Values from experiment

## C13H13Cl2N5O4Pt (P21/c, 301 K)
Experimental results
unit cell: a = 10.669 Å, b = 10.411 Å, c = 15.689 Å